URuAl is a metal (Eg = 0 eV). The band gap of Al2Y is 0 eV, as it is metallic. Ce3Al is a metal, with no band gap. Take the band gap of GdAG to be around 5.87 eV. ZrAl is a metal, with no band gap. Eg(silver bismuth ditelluride (AgBiTe2)) = 0.3 eV. How wide is the band gap in FeAgO2? It's 1.82 eV. Ag2BaSnSe4 possesses a band gap of around 1.42 eV. Take the band gap of AgSb0.3Bi2.7S5 to be 0.6 eV. What is the band gap of CsAgSe4? It is around 1.63 eV.